Reported measurements

[lab-measured] Mn(BiTe2)2 (R-3m): Slope of the Neel temperature (A-type antiferromagnetic order) with the Pb fraction x on the Mn site in (Mn1-xPbx)Bi2Te4, linear from 24 K at x = 0 up to x = 0.82; negative means Pb lowers it: value = -27.4 K per unit x